The band gap is 3.6 eV for magnesium dititanate (MgTi₂O₅), 3.79 eV for K0.8Ti1.73Li0.27O4, 1.9 eV for La₅Ti₂CuS₅O₇, 0 eV for Ti₅Ge₃, 0.93 eV for trititanium tetranitride, 3.8 eV for lanthanum dititanate (La₂Ti₂O₇), 0 eV for Ti₇₅Nb₂₅, 2.19 eV for Rb₂TiCu₂S₄, 4.09 eV for KLaTiO₄ and 2.7 eV for CeTi₂O₆.